Experimental results

## YF3 (Pnma, at the less abundant of two sites, by magic-angle-spinning NMR, for F)
Measured results
NMR shielding span: 145.3 ppm